Energy gap
- Ga2SnTa5: 0 eV
- ZnSnP14: 1.6 eV